Energy gap
- RuTe₂: 0.25 eV
- LaRu₃Si₂: 0 eV
- BiRu: 0 eV
- AlRu: 0 eV